formula & method & value [K/MPa] \\
\hline
CH4N2S (P21/c, powder): Fall in the monoclinic (P21/c) to orthorhombic (Pbcm) transition temperature of ammonium thiocyanate per MPa of hydrostatic pressure, on heating, between 0.1 and 100 MPa (approximate magnitude; a positive number means that pressure lowers the transition temperature) & experiment & 0.3 \\